Table 6. Gap of some solids
Material	Eg (eV)
Ba2Mn2Sb2O	0.59
Au5Ba	0